The conduction band of BiMnVO5 lies 1.8 eV above its valence band. With a band gap of 0.33 eV, Bi2Te2.1Se0.9 is a narrow-gap material.